Some typical values of the band gap are 2.2 eV for Al2Ag2Bi2S3Cl8 and 8.7 eV for Mg3Al2Si3O12.